Bandgap
- HfS1.81Te0.19: 0.88 eV
- Hf5Ge3: 0 eV